Table 8. Forbidden gap of some solids
Material	Eg (eV)
Sr₂ZnMoO₆	2.7
vanadyl molybdate (VMoO₅)	1.6